| Crystal | $E_g$ (eV) |
|---|---|
| Gd3Al5O12 | 5.87 |
| Zr3Al3C5 | 0 |
| AlPO4 | 8.1 |
| AlRu | 0 |
| CdAl2S4 | 4.2 |
| AlLa | 0 |